Values from experiment

[experimental] Ag2MoO4 (Fd-3m, 298.15 K): standard entropy = 220.8 J/(mol K)
[experimental] TiBr3 (R-3, 298.15 K): standard entropy = 176.6 J/(mol K)
[experimental] Ga0.5As0.5 (F-43m, 298 K): standard entropy = 32.09 J/(mol K)
[experimental] CH4N2S (Pnma, 298.15 K): standard entropy = 115.8 J/(mol K)
[experimental] ZnCO3 (R-3c, 298.15 K): standard entropy = 82.4 J/(mol K)
[experimental] Ag2O (Pn-3m, 298.15 K): standard entropy = 121.3 J/(mol K)
[experimental] BaZrO3 (Pm-3m, powder, cubic perovskite, 298 K): standard entropy = 124.7 J/(mol K)
[experimental] LiBH4 (Pnma, 298.15 K): standard entropy = 75.9 J/(mol K)